LiB3O5 is an insulator with an energy gap of around 7.78 eV.

DyNi2B2C is a metal (Eg = 0 eV).